PuRh2 is a metal ($E_g$ = 0 eV). CeRh has an energy gap of 0 eV. It is a metal. Rh7B3 is metallic, so its energy gap is 0 eV. What is the energy gap of LaRh3B? It has none, as it is a metal.